Experimental results

Task: give the experimental result for ErTiGe (P4/nmm, of the Er moments, by magnetic susceptibility, at low temperature, for Er).
Answer: magnetic order antiferromagnetic

Task: give the experimental result for GaMo4S8 (R3m, with a cycloidal phase, at low temperature).
Answer: magnetic order ferromagnetic

Task: give the experimental result for CuFeS2 (I-42d, of the Fe moments, collinear, for Fe).
Answer: magnetic order antiferromagnetic

Q: What magnetic order has been measured for FeBi4S7 (C2/m, powder, monoclinic C2/m, 6 K)?
A: antiferromagnetic.